Table 4. Band gap of some solids
Material	$E_g$ (eV)
Ca2BN2Cl	3.99
C24H56BiI9N4	1.58